LaS3Y exhibits a band gap of 2.0 eV. MgYb2S4 is known to have a band gap of 2.5 eV. The band gap of ScMo6S8 is 0 eV, as it is metallic. AgPbSbS3 possesses a band gap of 1.5 eV. AgInS2 (chalcopyrite) and OsS2 have band gaps of 1.9 and 2.0 eV, respectively.